- Cu2GeS3 (P63mc): band gap (measured) 1.8 eV
- P (Cmce, black phosphorus, literature experiment): band gap (measured) 0.3 eV
- In2Se3 (P61, film, Tauc plot from transmission and reflection): band gap (measured) 1.9 eV
- Sb2Se3 (Pnma, film, orthorhombic, external quantum efficiency): band gap (measured) 1.2 eV
- Bi2Te3 (R-3m, film, rhombohedral tetradymite, Landau level infrared magneto-spectroscopy, 2 K): band gap (measured) 0.2 eV
- GdPdBi (F-43m, polycrystal, Arrhenius slope of high-temperature resistivity): band gap (measured) 0.1 eV
- LiCu3TiSe4 (P-43m, powder, diffuse reflectance): band gap (measured) 1.9 eV
- Ga0.94Co0.06N (P63mc, doped, wurtzite, photoluminescence, 300 K): band gap (measured) 3.4 eV
- CuGaS2 (I-42d, film, UV-vis absorption edge): band gap (measured) 2.4 eV
- TaCuS3 (Pnma, film, optical absorption edge from transmittance and reflectance): band gap (measured) 1.0 eV
- Cu2ZnSn0.1Ge0.9S4 (I-4, spectroscopic ellipsometry at room temperature): band gap (measured) 2.2 eV
- MgTe (F-43m): band gap (measured) 3.6 eV